Ba0.4Sr0.6Nb2O6
Bandgap: 3.35 eV

Ba₂Ca(BO₂)₆
Bandgap: 6.97 eV

BaGa₂GeS₆
Bandgap: 3.26 eV

BaCu₁₃
Bandgap: 0 eV

BaCuTeF
Bandgap: 2.3 eV

Ba₅(BO₃)₃F
Bandgap: 5.3 eV